| Material | $E_g$ (eV) |
|---|---|
| Zn₄In₂S₇ | 2.79 |
| BiZn₂VO₆ | 2.4 |